EuCu₃Fe₄O₁₂ and copper(I) telluride (Cu₂Te) have band gaps of 0.12 and 1.04 eV, respectively. It takes 1.77 eV to lift an electron across the band gap of Ba₃In₂Cu₂S₂O₅. It takes around 3.0 eV to lift an electron across the band gap of BaCuSeF. K₂Cu₂ThS₄ is known to have a band gap of 2.17 eV. LaCu₂Si₂ is a metallic conductor, and has no band gap.